FeB₄ is metallic, so its band gap is 0 eV. The band gap of LiBO₂ is 7.56 eV. The conduction band of B (β-rhombohedral) lies around 1.56 eV above its valence band. Ni₃B has a band gap of 0 eV. It is a metal. Take the band gap of BiB₂O₄(OH) to be 4.28 eV. For Re₇B₃, the band gap is zero. The band gap of YNiBC is 0 eV, as it is metallic. LuCo₃B₂ is a metal (Eg = 0 eV). CeCo₃B₂ is a metallic conductor, and has no band gap. Co₃B has a band gap of 0 eV. It is a metal.